Q: What melting point has been measured for Sn2SbS2I3 (Cmcm)?
A: 688 K.

Task: give the experimental result for Th2Al (I4/mcm).
Answer: melting point 1580 K

Task: give the experimental result for CuZr (Pm-3m).
Answer: melting point 1218 K

Q: What melting point has been measured for Tl2TeS3 (Pnma)?
A: 571 K.

Q: What melting point has been measured for K0.30Cs0.70Cl (Fm-3m)?
A: 889 K.

Task: give the experimental result for SeS2(NO)2 (C2/c).
Answer: melting point 395 K

Q: What melting point has been measured for BaGe2 (Pnma)?
A: 1378 K.

Q: What melting point has been measured for NbCl5 (C2/m)?
A: 479 K.

Task: give the experimental result for Sr2Pb (Pnma).
Answer: melting point 1428 K

Q: What melting point has been measured for LiCl (Fm-3m)?
A: 883.1 K.

Task: give the experimental result for BrF3 (Cmc21).
Answer: melting point 282 K

Q: What melting point has been measured for ZrZn2 (Fd-3m)?
A: 1453 K.

Q: What melting point has been measured for LiGaO2 (Pna21)?
A: 1858 K.

Task: give the experimental result for NdBr3 (Cmcm).
Answer: melting point 957 K

Q: What melting point has been measured for CsHF2 (Pm-3m)?
A: 453 K.

Q: What melting point has been measured for PrPO4 (P21/c)?
A: 2211 K.

Q: What melting point has been measured for RbCl (Fm-3m)?
A: 993 K.

Task: give the experimental result for SrHgGeSe4 (Ama2).
Answer: melting point 1018 K

Task: give the experimental result for SrGa2 (P6/mmm, polycrystal).
Answer: melting point 1316 K

Task: give the experimental result for AlI3 (P21/c).
Answer: melting point 461 K

Task: give the experimental result for Ba2As2S5 (Pca21, powder).
Answer: melting point 961 K

Q: What melting point has been measured for C6N6O3 (P21/c)?
A: 342 K.

Task: give the experimental result for Sb2S3 (Pnma).
Answer: melting point 823.1 K

Q: What melting point has been measured for Tl2S (R3)?
A: 730.1 K.